| Crystal | $E_g$ (eV) |
|---|---|
| Pb2.8SBr1.8I1.9 | 2.29 |
| OsAsS | 1.3 |